Values from experiment

Q: What unit cell has been measured for BaNiO3 (P63/mmc, powder)?
A: a = 5.625 Å, c = 4.82 Å.

Task: give the experimental result for C12H8S (P21/c, 293 K).
Answer: unit cell 10.14 Å³ per atom

Task: give the experimental result for Li2AlB5O10 (P21/c, 295 K).
Answer: unit cell 10.29 Å³ per atom

Task: give the experimental result for Cr0.5Mo0.5B2 (P6/mmm).
Answer: unit cell a = 3.01 Å, c = 3.12 Å

Task: give the experimental result for C (R-3m, 3-layer polytype, powder).
Answer: unit cell a = 2.456 Å, c = 10.044 Å

Q: What unit cell has been measured for AlNi3 (Pm-3m)?
A: a = 3.568 Å.

Q: What unit cell has been measured for TmAl2 (Fd-3m, powder)?
A: a = 7.774 Å.

Q: What unit cell has been measured for Cs10Ge2O9 (P21/c)?
A: 26.84 Å³ per atom.